Laboratory data

Researchers measured K5SnSb3 (P21/c) and found that its unit cell is 37.59 Å³ per atom.

Researchers measured Sr3Ge2B6O16 (P-1, 293 K) and found that its unit cell is 10.87 Å³ per atom.

Researchers measured SrSi2 (P4132) and found that its unit cell is a = 6.535 Å, 23.26 Å³ per atom.

Researchers measured La2NiGa12 (P4/nbm, 298 K) and found that its unit cell is a = 6.073 Å.

Researchers measured CsBF4 (Pnma) and found that its unit cell is a = 9.675 Å, b = 5.885 Å, c = 7.647 Å, 18.14 Å³ per atom.

Researchers measured ZnWO4 (P2/c, 293 K) and found that its unit cell is c = 4.925 Å.

Researchers measured C4H11O4N (P21, 103 K) and found that its unit cell is 7.71 Å³ per atom.

When NaH4C3N3O4 (P-1, 296 K) is measured, the unit cell is 9.97 Å³ per atom.

When C5H9O3NS (P212121, 298 K) is measured, the unit cell is a = 6.068 Å, b = 7.637 Å, c = 16.005 Å, 9.76 Å³ per atom.

Researchers measured H3CO3 (P21/c, 100 K) and found that its unit cell is 8.71 Å³ per atom.

Researchers measured C14H22CuN4 (P-1, 173 K) and found that its unit cell is a = 7.916 Å, b = 8.889 Å, c = 10.77 Å.

When Ti0.9Nb0.9Hf0.2AlC (P63/mmc) is measured, the unit cell is a = 3.098 Å, c = 13.844 Å.

When Ce4MgOs (F-43m, powder) is measured, the unit cell is a = 14.076 Å.

Researchers measured CuPH4C4SBrO4 (P21/c, 291 K) and found that its unit cell is 12.62 Å³ per atom.

When BaTi0.75Zr0.25O3 (Pm-3m, cubic perovskite, 300 K) is measured, the unit cell is a = 4.054 Å.

When GaH4C4I3N2 (P-1, 123 K) is measured, the unit cell is 19.56 Å³ per atom.

When Ba1.8Sr0.2SnO4 (I4/mmm, 295 K) is measured, the unit cell is a = 4.144 Å, c = 13.273 Å.

When Na2Te (Fm-3m) is measured, the unit cell is a = 7.3 Å, 32.42 Å³ per atom.

When Cs3UC4O16 (P-1, 100 K) is measured, the unit cell is 17.69 Å³ per atom.

Researchers measured Ba0.307Eu0.692Ti1.01O2.95 (Pm-3m) and found that its unit cell is a = 3.926 Å.

When NaAlSi2O6 (C2/c, 64 K) is measured, the unit cell is 10.02 Å³ per atom.

Researchers measured K2TeH10N2O14 (P21/c) and found that its unit cell is 11.25 Å³ per atom.

Researchers measured CF5NS2 (P-1) and found that its unit cell is a = 4.851 Å, b = 7.407 Å, c = 7.946 Å.

Researchers measured BaCo2Ge2 (I4/mmm) and found that its unit cell is a = 4.09 Å, c = 11.78 Å.